RbPAuSe3 ($E_g$ = 1.95 eV) is a semiconductor.

RbPb2Br5 is characterized by a bandgap of approximately 3.51 eV.

Rb2Te is characterized by a bandgap of around 3.3 eV.

Rb2TeCl6 has a 2.38 eV bandgap.

RbH3(SeO3)2 has a bandgap of about 4.84 eV.

For Rb6Ta4S25, the bandgap is approximately 2.35 eV.

The accepted value for the bandgap of Rb3Sb2Br9 is 2.48 eV.

Take the bandgap of Rb2Au2I6 to be 1.11 eV.

For RbTiPO5, $E_g$ = 3.35 eV.

The conduction band of RbZn2BBr2O3 lies around 5.79 eV above its valence band.